BPS4 is a wide-gap material with a band gap of approximately 3.3 eV. LaB4 is a metal, with no band gap. Cr2B has no band gap: it is a metal. For Ba2Pt9B6, the band gap is zero.